Measured properties

Experiment gives Pd3Bi2Se2 (C2/m, monoclinic parkerite-type, 296 K) a unit cell of a = 11.74 Å, b = 8.434 Å, c = 8.416 Å.
Experiments find that ZnRh2O4 (Fd-3m, powder, cubic spinel, 300 K) has a unit cell of a = 8.505 Å.
Experiment gives Rb4Hf3S14 (C2/c, 153 K) a unit cell of 26.11 Å³ per atom.
Experiment gives Eu0.883Ba0.117O (Fm-3m) a unit cell of a = 5.187 Å.
Experiment gives YNi0.25Co3.75Si (P6/mmm, 295 K) a unit cell of a = 4.946 Å, c = 3.922 Å.
Experiment gives C18H10BrFNNiS10 (P1, 296 K) a unit cell of 14.88 Å³ per atom.
Experiment gives BaErCuS3 (Cmcm, 115 K) a unit cell of b = 13.377 Å.
Experiment gives YH2C2O6 (C2221, 293 K) a unit cell of a = 7.82 Å, b = 14.949 Å, c = 9.491 Å, 12.61 Å³ per atom.
Experiments find that La2Ni7 (P63/mmc) has a unit cell of a = 5.053 Å, c = 24.62 Å, 15.12 Å³ per atom.
Experiments find that Ho3Mn3Ga2Si (P-62m) has a unit cell of a = 6.944 Å, c = 4.239 Å, 19.67 Å³ per atom.
Experiments find that La4Ga6O15 (Ima2, 293 K) has a unit cell of a = 11.47 Å, b = 11.268 Å, c = 10.48 Å, 13.54 Å³ per atom.
Experiment gives Rb2LiVS4 (Fddd) a unit cell of a = 5.813 Å, b = 13.083 Å, c = 23.164 Å, 27.53 Å³ per atom.